The conduction band of ZrS₃ lies approximately 2.1 eV above its valence band. Na₆Cd₇S₁₀ is characterized by a band gap of about 2.62 eV. E_g(SnP₂S₆) = 2.3 eV. It takes about 1.63 eV to lift an electron across the band gap of Cs₂Hg₆S₇. For CdDy₂S₄, E_g = 2.5 eV. E_g(Cs₂Sb₂Sn₃S₁₀) = 2.34 eV. Take the band gap of Mn₂As₄H₃₂S₁₆N₈ to be approximately 2.31 eV. K₂Cu₂ThS₄ is a semiconductor whose band gap is 2.17 eV. E_g(K₂Sn₂S₈) = 2.16 eV. CoC₂(SN)₂ has a band gap of about 3.2 eV.